Reported measurements

formula, source, value [1e-8 Ohm m]
"Na (Im-3m, 273 K): Electrical resistivity of bcc sodium at 273 K under a hydrostatic pressure of 0.980 GPa; pressure lowers it from about 4.3e-8 Ohm m at zero pressure", lab-measured, 2.602